Table 4. Energy gap of some solids
Material	$E_g$ (eV)
indium orthoborate (InBO3)	5.3
boron arsenide (BAs)	1.82
Pb2BO3Br	3.33
BMo2	0